Laboratory data

By experiment, one obtains for Rb2CO3 (P21/c) a unit cell of 18.0 Å³ per atom.
By experiment, one obtains for Nd1.2La0.8Zr2O7 (Fd-3m, pyrochlore, 300 K) a unit cell of a = 10.73 Å.
By experiment, one obtains for Bi2Pt (Pa-3, powder, 293 K) a unit cell of a = 6.7 Å.
Measurements on K3Ta2S11 (P21/c, 170 K) yield a unit cell of a = 7.58 Å, b = 8.71 Å, c = 24.42 Å.
Measurements on Mn1.5Fe0.5AlB2 (Cmmm) yield a unit cell of a = 2.93 Å, b = 11.04 Å, c = 2.9 Å.
By experiment, one obtains for CuCN (R3m, powder, 10 K) a unit cell of a = 5.91 Å, c = 4.85 Å.
By experiment, one obtains for GdMn6Ge6 (P6/mmm) a unit cell of a = 5.24 Å, c = 8.18 Å.
By experiment, one obtains for IrRh (Fm-3m) a unit cell of a = 3.82 Å.
Measurements on PBr2N (Pnma) yield a unit cell of a = 14.43 Å, b = 13.36 Å, c = 6.63 Å, 26.6 Å³ per atom.
By experiment, one obtains for EuVO4 (I41/amd, powder) a unit cell of a = 7.24 Å, c = 6.37 Å.
Measurements on Li3In2 (R-3m) yield a unit cell of a = 4.74 Å, c = 14.7 Å.
By experiment, one obtains for KCd3H8Cl7O4 (P21/m) a unit cell of 16.5 Å³ per atom.